Values from experiment

Mo (Im-3m, 1200 K): Enthalpy of mixing of the equiatomic bcc Mo-Ta solid solution (50 at.% Ta) at 1200 K, per atom, relative to pure bcc Mo and Ta; negative means that mixing releases heat by measurement -> value -114 meV/atom